Ga0.2In0.8P
Band-gap energy: 1.54 eV

MnPSe₃
Band-gap energy: 2.27 eV

Ga0.51In0.49P
Band-gap energy: 1.9 eV

Zn₃P₂
Band-gap energy: 1.5 eV

Cs₂MnP₂Se₆
Band-gap energy: 2.19 eV

CeORuP
Band-gap energy: 0 eV

OsP₂
Band-gap energy: 1.2 eV

SnPbO₃
Band-gap energy: 2.8 eV

CsPbBr1.5Cl1.5
Band-gap energy: 2.72 eV

Pb₉As₄S₁₅
Band-gap energy: 1.6 eV